[lab-measured] K2ZnCl4 (Pna21): unit cell = a = 26.751 Å, b = 12.393 Å, c = 7.247 Å, 28.60 Å³ per atom
[lab-measured] V2O3 (C2/c): unit cell = 10.01 Å³ per atom